Values from experiment

Cu0.89Ge2.6P2.5 (F-43m) | lab-measured | unit cell a = 5.397 Å
C5H8O6N4 (P-1, 150 K) | lab-measured | unit cell 9.57 Å³ per atom
Zr0.975Nb0.025 (P63/mmc) | lab-measured | unit cell a = 3.228 Å, c = 5.154 Å
PNF2 (Pnma, 193 K) | lab-measured | unit cell a = 6.906 Å, b = 12.173 Å, c = 8.651 Å, 15.15 Å³ per atom
Er5Co4Si14 (P21/c) | lab-measured | unit cell 15.94 Å³ per atom
GdMn2O5 (Pbam) | lab-measured | unit cell a = 7.353 Å, b = 8.537 Å, c = 5.681 Å, 11.14 Å³ per atom
C6H5AlCl2O (P-1, 120 K) | lab-measured | unit cell 12.94 Å³ per atom
BaRuO3 (P63/mmc, 6-layer polytype) | lab-measured | unit cell a = 5.713 Å, c = 14.05 Å